Bi₇O₅F₁₁ is a wide-gap material whose band gap is 4.05 eV. The accepted value for the band gap of rubidium fluoride is 10.3 eV.